Polonium is a metallic conductor, and has no energy gap. Pb2Pd is a metal, with no energy gap. Ce2PdIn8 has an energy gap of 0 eV. It is a metal. As3Pd5 is a metallic conductor, and has no energy gap.